AgAlP2Se6's band gap is 2.42 eV. The band gap is 2.55 eV in CsAgPSe3, against 0.97 eV in Ag8SiSe6. The band gap of Ag2ZrF2(SeO3)2 is 3.12 eV. The band gap is 2.55 eV in AgAlSe2, against 0.6 eV in AgBiSe2.